The conduction band of CuAl0.75Ga0.25O2 lies 3.17 eV above its valence band. Ti4AlN3 is a metal (E_g = 0 eV). What is the bandgap of CeCuAl3? It has none, as it is a metal. E_g(lithium aluminum selenide) = 3.6 eV. What is the bandgap of MnAl6? It has none, as it is a metal. The bandgap in Al0.44In0.56P amounts to 2.33 eV. Os4Al13 is metallic, so its bandgap is 0 eV. UAl3Ni2 is a metallic conductor, and has no bandgap. YbAlB4 is a metallic conductor, and has no bandgap. CaAlSi is a metal, with no bandgap.